How wide is the band gap in Sr1.31Pb0.69GeSe4? It's around 1.65 eV.

The conduction band of CuLaPbS₃ lies 1.5 eV above its valence band.